Sr2YNbO6's band gap is around 3.9 eV.

The conduction band of Ag2GeO3 lies around 1.8 eV above its valence band.